composition	value (experimental) [A]
Nb3Sn (Pm-3n, polycrystal): Distance from a Ta dopant on the Nb site to its 4 Sn neighbours, in Nb3Sn with 2.37 at.% Ta and 25.2 at.% Sn (Nb-Sn in undoped Nb3Sn by the same method: 2.948 Å)	2.96
LaSi2 (I41/amd, 120 K): Length of the shorter (Ga/Si)-(Ga/Si) bond, along c, averaged over the mixed site, in ThSi2-type LaSi2 with 42% of the Si replaced by Ga (LaGa0.84Si1.16), at 120 K	2.393
CdO (Fm-3m, powder, 295 K): Nearest-neighbour Cd-O distance in CdO with 40% of the Cd replaced by Ca, at room temperature (2.347 A in pure CdO)	2.354
LaOF (R-3m): Lattice constant a of LaOF in its tetragonal P4/nmm form (Zachariasen); the rhombohedral R-3m form has a = 4.0524 A and c = 20.2120 A on hexagonal axes	4.091
MnO2 (Pnma, powder): Lattice constant a of MnO2 in the Pnnm (CaCl2-type) structure, measured under a pressure of 7.3 GPa; this phase forms from rutile-type MnO2 above about 0.3 GPa	4.437
CrPS4 (C2/m, powder, 4 K): Lattice constant c (one layer, half the magnetic cell) of the conventional monoclinic chemical cell at 4 K, in the A-type antiferromagnetic state (ferromagnetic layers alternating in sign along c); the value itself, not a change	6.1058
CaIrO3 (Cmcm, powder): Lattice constant b (Cmcm, across the layers) under 5.40 GPa at room temperature, down from 9.8816 Å at zero pressure	9.7505
TiO2 (P21/c, powder): Lattice constant a of baddeleyite-type (P21/c) TiO2 with half of the Ti replaced at random by Hf, under a pressure of 8.65 GPa at room temperature (not a zero-pressure value)	4.838